The band gap is 5.0 eV for Sm₂O₃, 0 eV for Sm(FeGe)₂, 0 eV for SmPt₃Si, 1.2 eV for Sm₂CuO₄, 2.1 eV for CsSnBr2.01Cl0.99, 0.94 eV for Sn₄Se₃S, 0 eV for Zr₅Sn₃, 3.27 eV for Na₂BaSnS₄, 1.45 eV for Cs₂SnAs₂Se₉ and 1.36 eV for Li₂CoSn₃S₈.